strontium nickel tungstate
Band gap: 3.17 eV

sodium hexatitanate
Band gap: 3.5 eV

Na2Ta4O11
Band gap: 4.3 eV

lithium ditungstate (Li2W2O7)
Band gap: 4.03 eV